palladium silicide
Energy gap: 0 eV

CaSiN2 (orthorhombic)
Energy gap: 4.16 eV

NbReSi
Energy gap: 0 eV

europium orthosilicate
Energy gap: 2.5 eV

URhSi
Energy gap: 0 eV

cadmium silicon diarsenide (CdSiAs2)
Energy gap: 1.55 eV